Measured properties

| composition | unit cell, lab-measured |
|---|---|
| NiPtSi (P-62m) | a = 6.22 Å, c = 3.42 Å |
| VO2 (C2/m, nanostructure) | a = 12.05 Å, b = 3.69 Å, c = 6.42 Å |
| Ca2CrClO4 (Pbcm) | a = 6.26 Å, b = 7.12 Å, c = 10.99 Å, 15.3 Å³ per atom |
| Zr2MnNi3 (Fd-3m) | a = 7.02 Å |